Mg0.375Mn0.625GeN2
Band gap: 2.7 eV

MnS₂
Band gap: 2.0 eV